For Li2SnS3, Eg = 2.38 eV. LiCaAlF6 (Eg = 12.65 eV) is an insulator. For LiAg3(RuO3)2, the bandgap is 0.1 eV. Consider Li2PtO3, which has a bandgap of 2.3 eV. LiB3O5's bandgap is 7.78 eV. LiIn2CuSe4 is a semiconductor. Its bandgap is around 1.5 eV.